Consider Ga₄SnS₇, which has a band gap of 3.1 eV.

The band gap of ZrSiS is 0 eV, as it is metallic.